Indium metal has a band gap of 0 eV. It is a metal.

The band gap in In3GaAs4 amounts to 0.57 eV.

Another example is CuIn5S8, with a band gap of 1.3 eV.

Another example is indium(II) telluride (InTe), with a band gap of 0.22 eV.